Laboratory data

When Fe2CoO4 (Fd-3m, polycrystal, 295 K) is measured, the unit cell is a = 8.385 Å.

When Fe3C (Pnma, 200 K) is measured, the unit cell is a = 5.084 Å, b = 6.748 Å, c = 4.515 Å, 9.68 Å³ per atom.